Band gap
- ThPd2B2C: 0 eV
- Y2C3: 0 eV
- Cr7C3: 0 eV
- C8Cs: 0 eV
- NbC: 0 eV
- C18H42Bi2I9N3: 2.02 eV